Values from experiment

Q: What linear thermal expansion coefficient has been measured for Ni0.2Zn0.8O (Fm-3m, 298 K)?
A: 10.9 10⁻⁶/K.

Q: What linear thermal expansion coefficient has been measured for Mg3Sb2 (P-3m1, powder, trigonal, CaAl2Si2-type, in the basal plane, 299 to 770 K)?
A: 18.8 10⁻⁶/K.

Q: What linear thermal expansion coefficient has been measured for CaTiO3 (Pnma, powder, along a, 298 to 1473 K)?
A: 7.86 10⁻⁶/K.

Q: What linear thermal expansion coefficient has been measured for Ti0.775Nb0.225 (Cmcm, orthorhombic alpha'' martensite, along a, 323 to 483 K)?
A: 163.9 10⁻⁶/K.

Q: What linear thermal expansion coefficient has been measured for Ge3Pb5O11 (P3, in the basal plane, 295 to 450 K)?
A: 7.75 10⁻⁶/K.

Task: give the experimental result for ThSiO4 (I41/amd, in the basal plane, 298 to 773 K).
Answer: linear thermal expansion coefficient 2.5 10⁻⁶/K

Task: give the experimental result for Ga0.9Fe1.1O3 (Pna21, powder, orthorhombic Pc21n, along a, 300 to 700 K).
Answer: linear thermal expansion coefficient 8.8 10⁻⁶/K

Q: What linear thermal expansion coefficient has been measured for RbI (Fm-3m, 300 K)?
A: 41.5 10⁻⁶/K.

Q: What linear thermal expansion coefficient has been measured for HfB2 (P6/mmm, powder, along c, 300 K)?
A: 6 10⁻⁶/K.

Task: give the experimental result for Y2Si2O7 (C2/m, powder, 293.15 to 1473.15 K).
Answer: linear thermal expansion coefficient 4 10⁻⁶/K

Q: What linear thermal expansion coefficient has been measured for BaLiF2.8O0.1 (Pm-3m, 299.95 to 828.15 K)?
A: 28.3 10⁻⁶/K.

Q: What linear thermal expansion coefficient has been measured for In0.97Ag4.03 (Fm-3m, 283 to 338 K)?
A: 20.9 10⁻⁶/K.

Task: give the experimental result for BiCrTeO6 (P-31c, 295 to 923 K).
Answer: linear thermal expansion coefficient 5.33 10⁻⁶/K

Q: What linear thermal expansion coefficient has been measured for Mg2Ni (P6222, polycrystal, 293 to 573 K)?
A: 23.8 10⁻⁶/K.

Q: What linear thermal expansion coefficient has been measured for Mo0.746V0.254 (Im-3m, 310 to 1273 K)?
A: 6.895 10⁻⁶/K.

Q: What linear thermal expansion coefficient has been measured for NbB2 (P6/mmm, polycrystal, along c, 298 to 1023 K)?
A: 9.21 10⁻⁶/K.

Task: give the experimental result for CrSi2 (P6222, powder, 295 to 800 K).
Answer: linear thermal expansion coefficient 12.1 10⁻⁶/K

Task: give the experimental result for LuVO4 (I41/amd, powder, in the basal plane, 298 to 1273 K).
Answer: linear thermal expansion coefficient 3.6 10⁻⁶/K

Q: What linear thermal expansion coefficient has been measured for Fe3Si (Fm-3m, polycrystal, 273 K)?
A: 12 10⁻⁶/K.